Laboratory data

- CdSe (P63mc): melting point (measured) 1531 K
- Gd2O3 (Im-3m): melting point (measured) 2683 K
- SmCd (Pm-3m): melting point (measured) 1296 K
- GdGa2 (P6/mmm): melting point (measured) 1673 K
- CoSbRh2 (I4/mmm): melting point (measured) 1482 K
- KNO3 (R-3m, powder): melting point (measured) 607 K
- CrO3 (Ama2): melting point (measured) 470 K
- Ho26Ru8In9 (P4/mbm, polycrystal): melting point (measured) 1327 K
- TiB2 (P6/mmm): melting point (measured) 3498 K
- SbCl3 (Pnma): melting point (measured) 346.6 K
- CeSb (Fm-3m): melting point (measured) 2033 K
- CaMg2 (P63/mmc): melting point (measured) 990 K